CoTe₂ is a metal, with no band gap. Going from Co0.6Zn0.4Fe2O4 to CoGa₂O₄, the band gap rises from 1.32 eV to 3.55 eV. Co is a metal (Eg = 0 eV). The accepted value for the band gap of Co₂Ge₃Te₃ is 0.77 eV. CoTiO₃ is a semiconductor with a band gap of around 2.25 eV.